LaRu2As2 is a metallic conductor, and has no bandgap. Lithium ruthenate (Li2RuO3) is characterized by a bandgap of 0.11 eV. RuAsS is a semiconductor with a bandgap of about 1.2 eV. The bandgap in RuGa2 amounts to 0.42 eV. The bandgap of Sn7Ru3 is 0 eV, as it is metallic. The conduction band of ruthenium monosilicide (RuSi) lies 0.26 eV above its valence band. B2LaRh3 is a metal ($E_g$ = 0 eV). CuRh2Se4 is a metallic conductor, and has no bandgap. What is the bandgap of Nb3Rh? It has none, as it is a metal. The bandgap of rhodium diselenide (RhSe2) is about 0.6 eV.